- InP (F-43m, zincblende, 300 K): linear reduction of the direct gap per percent Bi on the P site, x from 0.6% to 2.4%: value (measured) 56 meV/%Bi